The band gap is 3.5 eV for Hg2Cl2, 3.1 eV for CsHgNCl2O3, 2.71 eV for CsSnCl2.7Br0.3, 3.04 eV for Cs2PbI2Cl2, 1.96 eV for Pb2Pd(SeO3)2Cl2 and 3.66 eV for Sr2ZnO2Cl2.